Ba2As2Se5 exhibits an energy gap of approximately 1.45 eV. With an energy gap of approximately 0.4 eV, RhAsSb is a narrow-gap material. For Ba2As2S4.8Se0.2, Eg = 1.92 eV. The energy gap is 0.3 eV in As, against 0.2 eV in As0.19P0.81. The valence and conduction bands of As0.7P0.3 are separated by around 0.28 eV. Take the energy gap of Cu3AsSe4 (I-42m) to be 0.88 eV. The energy gap of K2Cr3As3 is 0 eV, as it is metallic. As0.41P0.59 is known to have an energy gap of around 0.19 eV. Pb9As4S15 exhibits an energy gap of 1.6 eV.